| Crystal | $E_g$ (eV) |
|---|---|
| Ga0.2In0.8P | 1.54 |
| HfRuP | 0 |
| Cs₄GeP₄S₁₂ | 3.1 |
| copper selenophosphate (Cu₃PSe₄) | 1.35 |